Band-gap energy
- V3As: 0 eV
- Ba2As1.25Bi0.75Se5: 1.37 eV
- ZnGeAs2: 1.15 eV
- CsBaAsS4: 2.91 eV